Reported measurements

| compound | resistivity [μΩ cm], measured |
|---|---|
| V2GeC (P63/mmc, 295 K) | 21 |
| PrSi (Pnma, FeB-type orthorhombic, along b, 295 K) | 55 |
| BaFeNiAs2 (I4/mmm, in the basal plane, 295 K) | 80 |
| TaSe2 (P63/mmc, film, in the basal plane, 295 K) | 190 |
| U(SiIr)2 (P4/nmm, along c, 295 K) | 400 |